With a bandgap of approximately 3.3 eV, LaI3 is a wide-gap material. La3Ni4Si4 is metallic, so its bandgap is 0 eV.